Another example is Pb0.6Ge0.4Se, with a band gap of 0.4 eV.

As₂Se₃ has a band gap of around 2.1 eV.

PbVO₂(SeO₃)F's band gap is 2.69 eV.

Another example is CsAgPSe₃, with a band gap of around 2.55 eV.

SnS0.34Se1.66 is a semiconductor whose band gap is 1.41 eV.

TaAgSe₂O₇ is known to have a band gap of 3.55 eV.